U₂Co₃Si₅ is metallic, so its gap is 0 eV. Li₂BaSiSe₄ exhibits a gap of 2.47 eV. The valence and conduction bands of SrSi₆N₈ are separated by 3.6 eV. The valence and conduction bands of ZnCe₆Si₂S₁₄ are separated by around 1.8 eV. LaCo₉Si₄ has a gap of 0 eV. It is a metal. CeCo₉Si₄ has no gap: it is a metal.